Laboratory data

C2H6N10O2 (P-1, 153.15 K) | measured | unit cell a = 4.75 Å, b = 5.893 Å, c = 6.704 Å
EuFe2As2 (I4/mmm, powder, ThCr2Si2-type, 300 K) | measured | unit cell a = 3.906 Å, c = 12.125 Å
K2PtF6 (P-3m1) | measured | unit cell a = 5.76 Å, c = 4.64 Å, 14.81 Å³ per atom
GdAuMg (P-62m) | measured | unit cell a = 7.563 Å, c = 4.127 Å
LaZn (Pm-3m) | measured | unit cell a = 3.759 Å, 26.56 Å³ per atom
C9H4BN2S2 (P-1, 173 K) | measured | unit cell 13.07 Å³ per atom
TaGa3 (I4/mmm) | measured | unit cell a = 3.79 Å, c = 8.94 Å, 16.05 Å³ per atom
LiSrCoF6 (P21/c, powder) | measured | unit cell a = 5.275 Å
LaY(FeO3)2 (Pnma) | measured | unit cell a = 5.562 Å, b = 7.733 Å, c = 5.415 Å
As2Se3 (P21/c) | measured | unit cell a = 4.284 Å
H4PtC4N4O2 (C2/c, 293 K) | measured | unit cell 13.81 Å³ per atom
KSb(PO4)2 (R-3) | measured | unit cell a = 4.762 Å, c = 25.409 Å
Ba8Cu4.8Ga1Ge40.2 (Pm-3n, type-I clathrate) | measured | unit cell a = 10.697 Å
LaPO4 (P21/c) | measured | unit cell 12.66 Å³ per atom
Nd2InGe2 (P4/mbm) | measured | unit cell a = 7.496 Å, c = 4.325 Å, 24.30 Å³ per atom
Y0.9Gd0.1Fe2H4.2 (C2/m, powder, M2, monoclinic distorted C15 hydride, 300 K) | measured | unit cell a = 9.462 Å, b = 5.754 Å, c = 5.53 Å
H3C2SN (Pnma, 293 K) | measured | unit cell a = 16.566 Å, b = 6.813 Å, c = 8.926 Å, 11.99 Å³ per atom
Ti5Fe0.45Sb2.55 (I4/mcm) | measured | unit cell a = 10.464 Å, c = 5.284 Å
CuSnF6 (R-3) | measured | unit cell a = 5.13 Å, c = 13.82 Å, 13.12 Å³ per atom
C11H9NO2S2 (P21/c, 120 K) | measured | unit cell a = 5.131 Å, b = 10.454 Å, c = 20.532 Å
BiSe (P-3m1, powder) | measured | unit cell a = 4.179 Å, c = 23.028 Å
CdB5H9C2N2O9 (P21/c, 293 K) | measured | unit cell 9.50 Å³ per atom
Mg2C3 (C2/m, powder) | measured | unit cell a = 4.831 Å, b = 4.7 Å
C18H42Bi2I9N3 (Pnma, 293 K) | measured | unit cell a = 30.151 Å, b = 8.6 Å, c = 16.122 Å